The band gap is 3.0 eV for ThNF, 1.63 eV for SrTiN2, 2.7 eV for CuNi(CN)4 and 0.93 eV for Ti3N4.